Ca2MgSi2O7 is known to have an energy gap of around 7.0 eV. It takes around 0.75 eV to lift an electron across the energy gap of Mg2Ge0.4Si0.6.